Bandgap
- Ni12P5: 0 eV
- NiMoO4 (C2/m): 2.2 eV
- BaY2NiO5: 2.3 eV
- Ni2MnGa: 0 eV
- LaNi12B6: 0 eV
- Ni3Mn: 0 eV